With a band gap of 2.2 eV, Cs2AgF4 is a semiconductor. The conduction band of LiCAF lies 12.65 eV above its valence band. RbPbCO3F is a wide-gap material. Its band gap is 4.1 eV. SrCuSF possesses a band gap of 3.1 eV. It takes 2.23 eV to lift an electron across the band gap of LaFS0.11Se0.89. Indium(III) fluoride (InF3) is an insulator. Its band gap is approximately 8.2 eV.